Measured properties

Researchers measured TiSi2 (Fddd, from 1.6 to 22 K, from the heat capacity, on a single crystal) and found that its Sommerfeld coefficient is 3.35 mJ/(mol K²).

Researchers measured ScPdSi (Pnma, from 1.9 to 6 K, from the heat capacity, on a polycrystal) and found that its Sommerfeld coefficient is 4.89 mJ/(mol K²).

Researchers measured Ag5Pb2O6 (P-31m, below 3.3 K, from the heat capacity, on single crystals) and found that its Sommerfeld coefficient is 3.42 mJ/(mol K²).

When CeCoGe3 (I4mm) is measured, the Sommerfeld coefficient is 32 mJ/(mol K²).

When CeRhSi2 (Cmcm, below about 12 K, from the heat capacity, on a polycrystal) is measured, the Sommerfeld coefficient is 86 mJ/(mol K²).

When ScRuSi (Pnma, from 1.8 to 6 K, from the heat capacity, on a polycrystal) is measured, the Sommerfeld coefficient is 12.08 mJ/(mol K²).

When SrRu4Sb12 (Im-3) is measured, the Sommerfeld coefficient is 10 mJ/(mol K²).

When Ce2RhIn8 (P4/mmm, roughly, in the paramagnetic state, above the Néel temperature, from the heat capacity, on a single crystal) is measured, the Sommerfeld coefficient is 800 mJ/(mol K²).

Researchers measured USb2 (P4/nmm, from the heat capacity) and found that its Sommerfeld coefficient is 27 mJ/(mol K²).

Researchers measured BaCo2As2 (I4/mmm, below 10 K, by relaxation calorimetry, on a single crystal) and found that its Sommerfeld coefficient is 44.39 mJ/(mol K²).

When UGa3 (Pm-3m) is measured, the Sommerfeld coefficient is 52 mJ/(mol K²).

When YCu2 (Imma, from 1.5 to 300 K, from the heat capacity, on a polycrystal) is measured, the Sommerfeld coefficient is 8.2 mJ/(mol K²).

Researchers measured LaH2 (Fm-3m, down to 1.2 K, from the heat capacity) and found that its Sommerfeld coefficient is 2.43 mJ/(mol K²).

Researchers measured LiGa2Rh (Fm-3m) and found that its Sommerfeld coefficient is 4.73 mJ/(mol K²).

Researchers measured Nb2Se3 (P21/m, by relaxation calorimetry, on a flux-grown single crystal) and found that its Sommerfeld coefficient is 9.96 mJ/(mol K²).

When NbAs2 (C2/m, from the specific heat, on a single crystal) is measured, the Sommerfeld coefficient is 0.45 mJ/(mol K²).

When LaRu2 (Fd-3m, roughly) is measured, the Sommerfeld coefficient is 41.6 mJ/(mol K²).

Researchers measured Al2NpPd5 (I4/mmm, from the heat capacity) and found that its Sommerfeld coefficient is 200 mJ/(mol K²).

Researchers measured Y (P63/mmc, below 4 K, by heat capacity, on metal refined by electrotransport) and found that its Sommerfeld coefficient is 8.2 mJ/(mol K²).

Researchers measured YbNi4P2 (P42/mnm, roughly, well below the Curie temperature, from the heat capacity, on a polycrystal) and found that its Sommerfeld coefficient is 2000 mJ/(mol K²).

Researchers measured LaRh3B2 (P6/mmm, from the heat capacity, on a polycrystal) and found that its Sommerfeld coefficient is 11.8 mJ/(mol K²).

When Ti4MnBi2 (I4/mcm, above the magnetic order at 1.9 K, from 10 to 18 K, from the heat capacity, on a single crystal) is measured, the Sommerfeld coefficient is 57 mJ/(mol K²).

Researchers measured CeBRh3 (Pm-3m, roughly, below 10 K, from the heat capacity, on a polycrystal) and found that its Sommerfeld coefficient is 10 mJ/(mol K²).

When MgNi3C (Pm-3m, below 30 K, from the normal-state heat capacity, on a polycrystal) is measured, the Sommerfeld coefficient is 31.4 mJ/(mol K²).

When LaFeAsO (P4/nmm, in the orthorhombic, antiferromagnetic phase, at a low temperature, by relaxation calorimetry, on single crystals) is measured, the Sommerfeld coefficient is 2.66 mJ/(mol K²).

When In (I4/mmm, from the heat capacity) is measured, the Sommerfeld coefficient is 1.69 mJ/(mol K²).

When TaPbS2 (P63/mmc, on a single crystal) is measured, the Sommerfeld coefficient is 6.07 mJ/(mol K²).